Dy3In2Ga3O12 (Ia-3d, powder, 295 K) by measurement -> unit cell a = 12.593 Å
Fe1.3031Ti0.6969O3 (R-3) by measurement -> unit cell a = 5.07 Å, c = 13.944 Å
La2Zr2O7 (Fd-3m, nanostructure) by measurement -> unit cell a = 10.84 Å
C9H7Br2NO2 (Cc, 213 K) by measurement -> unit cell 11.96 Å³ per atom